Mg(FeO2)2 (Fd-3m, 298.15 K) by measurement -> standard entropy 121 J/(mol K)
Ca(OH)2 (P-3m1, 298.15 K) by measurement -> standard entropy 83 J/(mol K)
MnS (Fm-3m, 298.15 K) by measurement -> standard entropy 78 J/(mol K)
Tl(CuTe)2 (I4/mmm, 298 K) by measurement -> standard entropy 249 J/(mol K)
K2ReCl6 (Fm-3m, 298 K) by measurement -> standard entropy 372 J/(mol K)
SrCl2 (Fm-3m, 298.15 K) by measurement -> standard entropy 115 J/(mol K)
FeCl2 (R-3m, 298.15 K) by measurement -> standard entropy 118 J/(mol K)
Li2MoO4 (R-3, 298.15 K) by measurement -> standard entropy 136 J/(mol K)
BaS (Fm-3m, 298.15 K) by measurement -> standard entropy 78 J/(mol K)
NaBr (Fm-3m, 298.15 K) by measurement -> standard entropy 87 J/(mol K)
Ba (Im-3m, 298.15 K) by measurement -> standard entropy 62 J/(mol K)
Bi2Te3 (R-3m, polycrystal, 298 K) by measurement -> standard entropy 254 J/(mol K)
FeAs2 (Pnnm, 298.15 K) by measurement -> standard entropy 80 J/(mol K)
Ti3O5 (C2/m, 298.15 K) by measurement -> standard entropy 129 J/(mol K)
LaNb0.9Sb0.1O4 (C2/c, 298 K) by measurement -> standard entropy 128 J/(mol K)
C2H6O2S (Cmcm, 298.15 K) by measurement -> standard entropy 146 J/(mol K)